LiYF4 possesses a band gap of about 10.3 eV.

The accepted value for the band gap of Li0.02Mg0.99Zr0.99N2 is 2.0 eV.